Reported measurements

In the laboratory, Ce2CuGa12 (P4/nbm, roughly, from the specific heat, on a single crystal) shows a Néel temperature of 1.8 K.
According to lab measurements, EuIrGe3 (I4mm, of the Eu moments, by magnetic susceptibility, on a single crystal, for Eu) has a Néel temperature of 12 K.